Laboratory data

[lab-measured] NbRu (P4/mmm, powder, 295 K): Lattice constant b of the centred orthorhombic phase of NbRu (51.1 at.% Ru) at room temperature, in the four-atom cell that is about √2 × √2 × 1 times the CsCl cell: value = 4.228 A
[lab-measured] PdSe2 (Pbca, powder, 295 K): In-plane lattice constant b at a hydrostatic pressure of 2.3 GPa, down from 5.8682 A at ambient pressure: value = 5.8439 A
[lab-measured] AlNi (Pm-3m, (110) face, 130 K): Rippling of the outermost layer of the clean NiAl(110) surface: height of the Al rows above the Ni rows (positive means Al lies further out toward the vacuum; zero for the truncated bulk): value = 0.2 A
[lab-measured] CsHSO4 (P21/c, 293 K): O-H...O hydrogen-bond length (oxygen to oxygen) in monoclinic CsHSO4 with 24% of the S replaced by Se, at 293 K; the fully replaced CsHSeO4 has 2.603 A: value = 2.608 A
[lab-measured] Nb3Sn (Pm-3n, polycrystal): Distance from a Ti dopant on the Nb site to its 8 Nb neighbours in adjacent chains, in Nb3Sn with 1.73 at.% Ti and 23.4 at.% Sn (that Nb-Nb distance in undoped Nb3Sn by the same method: 3.241 Å): value = 3.25 A
[lab-measured] NbAs (I41md, powder, 295 K): Lattice constant a of tetragonal NbAs under a pressure of 26 GPa at room temperature, down from 3.453 A at 0.47 GPa: value = 3.366 A
[lab-measured] CeO2 (Fm-3m, polycrystal): Ce-O nearest-neighbour bond length in CeO2 with 50% of the Ce replaced by La: value = 2.27 A
[lab-measured] ZnCu2SnSe4 (I-4, powder, 18 K): Approximate amount by which the average Ge-Se bond is shorter than the average Sn-Se bond in Cu2Zn(Sn1-xGex)Se4 alloys at 18 K, across the composition range (Sn-Se length minus Ge-Se length): value = 0.15 A
[lab-measured] Mg2SiO4 (Pnma): Tetrahedral Si-O bond length in the spinel phase (ringwoodite, Fd-3m) of Mg2SiO4, recovered to ambient conditions: value = 1.655 A
[lab-measured] Cr (Im-3m, powder, 295 K): Cubic lattice constant of bcc Cr at room temperature under a quasi-hydrostatic pressure of 20.32 GPa (down from 2.886 A at zero pressure): value = 2.803 A
[lab-measured] InN (P63mc, film): Mean In-Ga second-neighbour distance, seen from In, with 39.9% of the In in InN replaced by Ga (uncertainty 0.02 A; In-In is 3.52 A in pure InN): value = 3.37 A
[lab-measured] Cr (Im-3m, powder, 295 K): Cubic lattice constant of bcc Cr at room temperature and zero applied pressure, the reference point of a compression run to 131 GPa: value = 2.886 A
[lab-measured] ZnTe (F-43m, powder): Centre-to-corner distance of the Zn4 tetrahedron around Se in ZnTe with 20% of the Te replaced by Se, taken as sqrt(6)/4 times the measured Zn-Zn distance across Se; shorter than the 2.643 A Zn-Te bond of pure ZnTe and longer than the 2.454 A bond of pure ZnSe: value = 2.489 A
[lab-measured] GaAs (F-43m, film): Average Ga-Bi nearest-neighbour bond length in dilute GaAs1-xBix where some Bi atoms on As sites form small clusters: value = 2.619 A
[lab-measured] Fe(SbS2)2 (Pnma): Length of the longest axis (b in Pnam, c in standard Pnma) at 8.046 GPa hydrostatic pressure and room temperature, down from 14.1705 A at ambient pressure: value = 13.269 A
[lab-measured] TiCdO3 (Pna21, powder, 4 K): Amplitude of the polar GM4- distortion mode that takes non-polar Pnma CdTiO3 to the ferroelectric Pna21 structure at 4 K (AMPLIMODES convention; zero in Pnma): value = 0.1889 A
[lab-measured] AlN (P63mc, film): Mean Sc-N nearest-neighbour bond length (+/- 0.02 A) in wurtzite AlN with 30% of Al replaced by Sc, where Sc is mainly four-coordinated and a small fraction may be six-coordinated; longer than the Al-N bond of about 1.9 A in pure AlN: value = 2.12 A
[lab-measured] RbBr (Fm-3m, powder): Cubic lattice constant of RbBr after the change from rocksalt to the CsCl-type structure (one formula unit per cell), at about 5 kbar: value = 4.09 A
[lab-measured] AlNi3 (Pm-3m, (111) face): Inward shift of the top-layer Ni plane toward the second layer at the clean Ni3Al(111) surface of a thick crystal, relative to the bulk spacing of 2.055 A (positive = contraction), uncertainty 0.03 A: value = 0.01 A
[lab-measured] SrCoO3 (Pm-3m, powder, 95 K): Lattice constant in the ferromagnetic state (Co spins parallel) at 95 K, well below the 280 K Curie temperature, where the cell is still simple cubic: value = 3.817 A
[lab-measured] SrSnO3 (Pnma, film): Average pseudocubic lattice parameter, (a²c)^(1/3), of a 3% La-doped SrSnO3 film with 40% of the Sr replaced by Ca (smaller than the 4.033 Å of the Ca-free film): value = 4.014 A
[lab-measured] GaN (P63mc, film): Length of the axial Sc-N bond (along c) in wurtzite ScxGa1-xN at x = 0.012; the matching Ga-N bond in pure GaN is 1.960 A: value = 2.075 A
[lab-measured] CuAs7PS7Br (P21/c, 123 K): Cu-Cl bond length at 123 K with every Br replaced by Cl (isostructural end member CuAs7PS7Cl); shorter than the Cu-Br bond of 2.462 A in unchanged CuAs7PS7Br: value = 2.32 A
[lab-measured] CaIrO3 (Cmcm, powder): Lattice constant a (Cmcm) under 5.40 GPa at room temperature, down from 3.14341 Å at zero pressure: value = 3.1193 A